Table 8. Forbidden gap of some solids
Material	$E_g$ (eV)
titanium aluminide	0
samarium dititanate (Sm₂Ti₂O₇)	3.5
potassium hexatitanate (K₂Ti₆O₁₃)	3.5
Ti0.25Zr0.75	0
Ba₂ZrTiO₆	3.3
Ti₇₀Nb₃₀	0